Reported measurements

UAlRh (P-62m, of the U moments, at 2 K, by magnetometry, on a single crystal, for U) by measurement -> magnetic order ferromagnetic
FeSn (P6/mmm, hexagonal kagome (CoSn type)) by measurement -> magnetic order antiferromagnetic